compound	formation enthalpy (experimental) [kJ/mol]
TiAg (P4/nmm, powder)	-3.199
Fe(SbS2)2 (Pnma, 298.15 K)	-256.2
NaTaO3 (Pnma, powder, orthorhombic perovskite, 298 K)	-1378
LiAlH4 (P21/c)	-119
CH5NO2 (Pc)	-567.5
Si(NiO2)2 (Fd-3m, powder, 298.15 K)	-1390
KReO4 (I41/a)	-1097
PrNi (Cmcm, by direct synthesis calorimetry)	-56.2
InPb (Fm-3m, 315 K)	2.594
ScB2 (P6/mmm, 298 K)	-307
Li2SiO3 (Cmc21, powder, 298.15 K)	-1648
RbBr (Fm-3m, 298 K)	-389.2